K2PdC2
Gap: 2.55 eV

K2PdCl4
Gap: 1.83 eV